What is the bandgap of CeSb2? It has none, as it is a metal. It takes 0.27 eV to lift an electron across the bandgap of Mg3Sb1.4Bi0.6.